Ca₂BN₂Cl
Band gap: 3.99 eV

RbZn₂BO₃Cl₂
Band gap: 6.26 eV